The accepted value for the gap of GaAs0.25Sb0.75 is 0.68 eV. As0.41P0.59 exhibits a gap of about 0.19 eV. The valence and conduction bands of YZnAsO are separated by 1.9 eV. The valence and conduction bands of As2Se3 are separated by around 2.1 eV. CaPd2As2 is a metallic conductor, and has no gap. Eg(IrAs2) = 1.0 eV. What is the gap of EuCuAs? It has none, as it is a metal. MgSiAs2 is known to have a gap of around 1.83 eV. It takes 0.68 eV to lift an electron across the gap of GaAs0.2Sb0.8. The conduction band of Ga2.5As1.5Se1.5 lies approximately 1.6 eV above its valence band.